Experimental results

## MnPt3 (Pm-3m, film, 295 K): Cr fraction x in (111)-textured Mn1-xCrxPt3 films at and above which the magnetic easy axis was found perpendicular to the film at room temperature. The easy axis is in the plane for MnPt3 (x = 0), and perpendicular anisotropy rises as Cr replaces Mn; the net magnetisation is also nearly zero near x = 0.58
Experimental results
value: 0.58 Cr fraction x